Fe5Si3 (P63/mcm, powder, 5 K): Approximate saturation moment per metal atom (mean over Fe and Mn) at 5 K of ferromagnetic MnFe4Si3, which is Fe5Si3 with 20% of its Fe replaced by Mn | lab-measured | value 1.5 muB per metal atom